K2Ti4O9 has a wider energy gap (3.54 eV) than Cu3TiO4 (2.15 eV).

$E_g$(Eu4O4Se3) = 1.26 eV.

Consider Mn2V2O7, which has an energy gap of approximately 1.75 eV.

The valence and conduction bands of BiCuSeO are separated by about 0.8 eV.

BaO exhibits an energy gap of approximately 4.0 eV.